Values from experiment

In the laboratory, H4PbI3N (Pnma, 293 K) shows a unit cell of a = 10.303 Å, b = 4.741 Å, c = 17.288 Å, 23.46 Å³ per atom.
According to lab measurements, LiH9C5O2 (P21/c, 298 K) has a unit cell of 9.21 Å³ per atom.
In the laboratory, C8H6AgF6N4OPS (Cm, 273 K) shows a unit cell of 11.28 Å³ per atom.
According to lab measurements, MgAl2Si2 (P-3m1, nanostructure) has a unit cell of a = 4.05 Å, c = 6.74 Å.
According to lab measurements, Eu2Mg3Cu9P7 (P-6, 296 K) has a unit cell of a = 9.742 Å, c = 3.901 Å.
In the laboratory, NaAgGa6Te10 (R32, powder, filled beta-Mn type, NaAgGa6Te10 type, hexagonal setting, 295 K) shows a unit cell of a = 14.5 Å, c = 17.736 Å.
In the laboratory, C2H8PO6N (P21/c) shows a unit cell of 8.77 Å³ per atom.
According to lab measurements, C34H44 (P-1, 223.2 K) has a unit cell of a = 5.392 Å, b = 8.66 Å, c = 15.19 Å.
In the laboratory, ScInAu2 (Fm-3m) shows a unit cell of a = 6.692 Å, 18.73 Å³ per atom.
According to lab measurements, RbMnF4 (P21/c, powder, 9.6 K) has a unit cell of b = 7.745 Å.
In the laboratory, CaCuSi4O10 (P4/ncc) shows a unit cell of a = 7.302 Å, c = 15.13 Å, 12.60 Å³ per atom.
According to lab measurements, Tl2O3 (I213) has a unit cell of a = 10.57 Å, 14.76 Å³ per atom.
According to lab measurements, C16H18Cl2HgN2O (Pc, 293 K) has a unit cell of a = 15.246 Å, b = 7.588 Å, c = 16.816 Å.
According to lab measurements, K2NiO2 (I4/mmm) has a unit cell of a = 3.953 Å, c = 12.838 Å, 20.06 Å³ per atom.
According to lab measurements, NaNdGa4Se8 (Fddd, 293 K) has a unit cell of a = 12.709 Å, b = 21.015 Å, c = 21.045 Å, 25.09 Å³ per atom.
In the laboratory, EuCo2As2 (I4/mmm, ThCr2Si2-type tetragonal, 300 K) shows a unit cell of a = 3.948 Å, c = 11.232 Å.